Hg₃S₂Cl₂
Forbidden gap: 2.56 eV

PbHg₃Ti₄O₁₂
Forbidden gap: 2.12 eV

Hg₇InS₆Cl₅
Forbidden gap: 2.54 eV

Hg₃Se₂Cl₂
Forbidden gap: 3.2 eV

KHgSb
Forbidden gap: 0.2 eV

HgIn₂Te₄
Forbidden gap: 0.86 eV

RbHgSbSe₃
Forbidden gap: 1.75 eV

Hg₃Li
Forbidden gap: 0 eV

Ho
Forbidden gap: 0 eV

CsZnHoTe₃
Forbidden gap: 2.12 eV